CeIr₃B₂ has no band gap: it is a metal.

What is the band gap of CeSb₂? It has none, as it is a metal.